Experimental results

| formula | unit cell, experimental |
|---|---|
| Mn(SeO3)2 (P21/c) | a = 5.06 Å, b = 6.66 Å |